Some typical values of the band gap are 0.69 eV for CoSbS, 2.15 eV for Gd2FeSbO7, 2.25 eV for CsSbS6 and 2.48 eV for PbSbO2I.